Measured properties

[experimental] Ta2Co (I4/mcm, polycrystal): Solid solubility of Al in Ta2Co at 1000 °C: Al content (± 0.24, as % of all atoms) of the Ta2Co phase coexisting with bcc Ta, which the source takes as the phase's furthest reach into Ta-Al-Co. The phase held 29.75 at% Co and 66.09 at% Ta, so Al stands in for about one Co atom in eight. From one alloy, with the phase identified by its composition: value = 4.16 at% Al